Bandgap
- triniobium octabromide (Nb₃Br₈): 0.37 eV
- lithium metaniobate (LiNbO₃): 4.0 eV
- niobium triselenide (NbSe₃): 0 eV
- GaNb₄Se₈: 0.12 eV
- lead magnesium niobate: 3.41 eV
- Nb₂₁S₈: 0 eV
- copper niobate: 1.9 eV
- GeNb₂: 0 eV
- Nb₂Sn₂O₇: 2.3 eV
- Cs₂Nb₄O₁₁: 3.7 eV